MoIr is metallic, so its band gap is 0 eV. U₃Ir is a metallic conductor, and has no band gap. Ir₃Th₇ is metallic, so its band gap is 0 eV. Li₂IrO₃ is characterized by a band gap of 0.34 eV. Li₂IrSi₃ has no band gap: it is a metal. La₃Ir₄Sn₁₃ is metallic, so its band gap is 0 eV.